Measured properties

Measurements on Si(NiO2)2 (Pnma) yield a shear modulus of 79.5 GPa.
Measurements on TiC0.40N0.60 (Fm-3m, ceramic, rocksalt (B1), 300 K) yield a shear modulus of 200 GPa.